Sm₂CuO₄ has a 1.2 eV bandgap. With a bandgap of about 0.93 eV, Cu0.75Ag0.2InTe2 is a semiconductor.